Cerium scandate (CeScO3) has a 2.91 eV band gap.

Ce3Pt3Sb4 exhibits a band gap of 0.08 eV.

CsCuCe2S6 is characterized by a band gap of approximately 2.0 eV.

Cerium dicarbide (CeC2) is metallic, so its band gap is 0 eV.